With a band gap of around 2.5 eV, RbAu(IO3)4 is a semiconductor.

It takes approximately 1.62 eV to lift an electron across the band gap of RbTb2CuSe4.

The conduction band of Rb2TiCu2S4 lies approximately 2.19 eV above its valence band.

The conduction band of RbBiS2 lies 1.36 eV above its valence band.

Eg(RbAuCl4) = 2.37 eV.

Take the band gap of RbSc(SeO3)2 to be approximately 4.9 eV.